{"formula": "MnFe2Si (Fm-3m, polycrystal): Re-entrant transition temperature, below which the ferromagnet gains an antiferromagnetic (canted) component, in MnFe1.95Co0.05Si (2.5% of the Fe replaced by Co), down from 60 K in undoped MnFe2Si", "source": "measured", "value [K]": 43}
{"formula": "LiCrO2 (R-3m): Néel temperature, below which the Cr spins have long-range antiferromagnetic order with neighbours at 120 degrees in each triangular plane", "source": "measured", "value [K]": 61.2}